The forbidden gap of La2Te3 is approximately 1.4 eV.

For LaMg, the forbidden gap is zero.

Ir3La7 is metallic, so its forbidden gap is 0 eV.

Fe2Ge2La is a metal, with no forbidden gap.

Consider LaSO, which has a forbidden gap of around 2.56 eV.

What is the forbidden gap of ZnLa2Se4? It is 1.86 eV.